The bandgap in iridium diphosphide (IrP2) amounts to 1.1 eV.

What is the bandgap of trimolybdenum phosphide? It has none, as it is a metal.

Cd2P3I is a semiconductor. Its bandgap is around 1.74 eV.

The bandgap of scandium monophosphide is approximately 1.1 eV.